| Compound | Eg (eV) |
|---|---|
| Cd0.89Mn0.11Te | 1.75 |
| zinc indium telluride | 1.4 |
| tellurium | 0.33 |
| Ba2YGaTe5 | 1.08 |
| niobium tetratelluride (NbTe4) | 0 |
| Pr2TeO2 | 2.6 |
| Ba2YInTe5 | 1.36 |
| PbFe2Te4 | 0.55 |
| PbTe0.45Se0.35S0.2 | 0.34 |
| Sr2Ni0.2Zn0.8TeO6 | 4.05 |